Reported measurements

formula, source, value [A]
"Bi2TeSe2 (R-3m, powder): Lattice constant a (hexagonal axes) of rhombohedral Bi2Se2Te compressed to 7.9 GPa", measured, 4.0361
"AgBr (Fm-3m): Cubic lattice constant a of rocksalt AgBr under a pressure of 7.9 GPa, down from 5.7721 A at zero pressure", measured, 5.5203
"BaTiO3 (R3m, film): Out-of-plane lattice spacing of the BaZrO3 layers in a (001) BaTiO3/BaZrO3 superlattice of period 11 nm (nominally 60% BaZrO3 by thickness) at room temperature; longer than bulk BaZrO3's 4.192 A because the layers are compressed in plane", measured, 4.22
"Ba(FeAs)2 (I4/mmm, (001) face, 17 K): Surface relaxation: spacing between the outermost Fe layer and the As layer below it on the cleaved (001) surface ended by a 2×1 half layer of Ba, contracted from the bulk 1.34 A (error 0.04 A)", measured, 1.2
"CaMoO4 (I41/a): Lattice constant c of scheelite CaMoO4 under a hydrostatic pressure of 3.65 GPa, down from 11.425 A at ambient pressure", measured, 11.226
"InTe (P63/mmc, 298 K): Cubic lattice constant at 25 degC of metallic InTe in the rocksalt (Fm-3m) structure, quenched from high pressure to one atmosphere", measured, 6.177
"MoP (P-6m2, powder): Lattice constant c under a hydrostatic pressure of 20.1 GPa at room temperature (down from 3.2050 A at ambient pressure)", measured, 3.1473
"Cr (Im-3m, powder, 295 K): Cubic lattice constant of bcc Cr at room temperature under a hydrostatic pressure of 5.18 GPa (down from 2.886 A at zero pressure)", measured, 2.862
"CaSi2 (P-3m1): Lattice constant a of trigonal CaSi2 compressed by an applied pressure of 15.0 GPa (pressure, not biaxial strain; absolute value, which shrinks as pressure rises)", measured, 3.7554
"TiO2 (P42/mnm, powder): Shift of the distances from a Nb atom on a Ti site to its neighbours, relative to those around Ti in pure rutile (one EXAFS shift fitted over 1-6 A; positive means longer), at 0.08% Nb on the cation sites", measured, 0.048
"Hf(MnSn)6 (P6/mmm, powder, 2 K): Lattice constant c of the chemical cell (the value itself, not a change) at 2 K in the magnetically ordered state, a nearly antiferromagnetic helix with Mn planes stacked close to + + - - along c", measured, 8.937